Table 2. Bandgap of some solids
Material	$E_g$ (eV)
Cs₄GeP₄S₁₂	3.1
Zn₃(PS₄)₂	3.3
Rb₂CdP₂Se₆	2.58
KBiP₂S₆	2.3